Reported measurements

## Li2NH (Fd-3m, powder, low-temperature ordered anti-fluorite superstructure)
Lab-measured results
highest zone-centre phonon: 3180 cm⁻¹